Si3N4 (P63/m): Room-temperature ESR g-factor of the paramagnetic centre assigned to the nitrogen vacancy in beta-Si3N4 (one unpaired electron in a Si dangling bond, the K centre); the N site is not resolved | measured | value 2.0028 dimensionless (g-factor)
Si (Fd-3m): Electron g-factor (moment = g/2 Bohr magnetons for spin 1/2) of the isolated neutral interstitial (not substitutional) lithium donor in silicon under uniaxial stress, field parallel to the [100] tetragonal axis of its g-tensor; dilute limit | measured | value 1.9997 dimensionless (g-factor)